| compound | value [W fraction x of the metal sites], measured |
|---|---|
| Te2Mo (P21/m, powder): Largest W fraction x at which quenched Mo1-xWxTe2 was found to be single-phase monoclinic 1T' at room temperature; samples richer in W also contained the orthorhombic Td phase | 0.04 |